YZnAsO is a semiconductor whose band gap is approximately 1.9 eV.

Y2Co17 has a band gap of 0 eV. It is a metal.

AgYSiS4 has a band gap of 3.18 eV.

Ru2YZn20 is a metal ($E_g$ = 0 eV).